Zn0.9Mn0.1Ga2Se4's gap is 2.34 eV.

In0.93Ga0.07As is a narrow-gap material. Its gap is 0.48 eV.

The accepted value for the gap of silver gallium ditelluride (AgGaTe2) is 1.32 eV.

Going from In0.821Ga0.179As to MgGa2Se4 (I-4), the gap rises from 0.54 eV to 2.96 eV.

GaAs0.5Sb0.5 has a gap of 0.81 eV.

Another example is In1.2Ga0.8HgSe4, with a gap of approximately 1.79 eV.

The gap of BiGaTeO6 is around 3.49 eV.

Dy3GaS6 is a semiconductor. Its gap is about 2.8 eV.

Ga2Se3 (sphalerite) (Eg = 1.98 eV) is a semiconductor.